Cu0.7Zn0.3 is metallic, so its energy gap is 0 eV.

The valence and conduction bands of Rb₂TiCu₂S₄ are separated by around 2.19 eV.

For copper indium selenide, E_g = 1.02 eV.

Cu₆Si₆O₂₄H₁₂ is a wide-gap material. Its energy gap is 3.8 eV.

Cu₂BaSnSeS₃ exhibits an energy gap of approximately 1.8 eV.

The accepted value for the energy gap of CuGaS0.5Se1.5 is approximately 1.87 eV.

UCu₂Sn is a metallic conductor, and has no energy gap.

Barium copper sulfur fluoride (E_g = 3.2 eV) is a wide-gap material.

For CuPd, the energy gap is zero.

The conduction band of copper(I) telluride (Cu₂Te) lies around 1.04 eV above its valence band.